Experimental results

compound, source, heat capacity [J/(mol K)]
"PbO (Pbcm, 298.15 K)", measured, 46
"CdS (P63mc, 300 K)", measured, 47
"Ga2O3 (C2/m, 298.15 K)", measured, 92
"Cs4PbI6 (R-3c, powder, 298.15 K)", measured, 273
"ZnS (F-43m, 300 K)", measured, 47
"SiO2 (P3121, 296 K)", measured, 44
"CaF2 (Fm-3m, 300 K)", measured, 69
"Ce2O3 (P-3m1, 298.15 K)", measured, 115
"BaF2 (Fm-3m, 298.15 K)", measured, 71
"Ca2Fe2O5 (Pnma, 298.15 K)", measured, 193
"BaZrO3 (Pm-3m, powder, 298.15 K)", measured, 102
"LaCd3As3 (P63/mmc, hexagonal ScAl3C3-type, 300 K)", measured, 170
"Eu(ZnAs)2 (P-3m1, 300 K)", measured, 124
"Fe1.04Se (P4/nmm, 298.15 K)", measured, 57
"AlO(OH) (Cmcm, 298.15 K)", measured, 54
"CaCO3 (Pnma, 298.15 K)", measured, 82
"SrSiO3 (C2/c, 298.15 K)", measured, 88
"Sm2O3 (C2/m, 298.15 K)", measured, 114
"PbSe (Fm-3m, 298.15 K)", measured, 50
"NaReO4 (I41/a, 298.15 K)", measured, 116
"CrCl2 (Pnnm, 298.15 K)", measured, 71
"LiCoO2 (R-3m, 298.15 K)", measured, 72
"Co3TeO6 (R3, polycrystal, 300 K)", measured, 211
"BaSO4 (Pnma, 298.15 K)", measured, 102
"TiFeO3 (R-3, powder, 298.15 K)", measured, 100
"VN (Fm-3m, 298.16 K)", measured, 38
"CaFe2O4 (Pnma, 298.15 K)", measured, 154
"LiFeO2 (Fm-3m, 298.15 K)", measured, 83
"C3H7NO2S (P212121, powder, 298.15 K)", measured, 145
"Zr(WO4)2 (P213, 298.15 K)", measured, 207
"C4H9NO3 (P212121, powder, 298.15 K)", measured, 156
"Mg2SiO4 (Fd-3m, 301 K)", measured, 115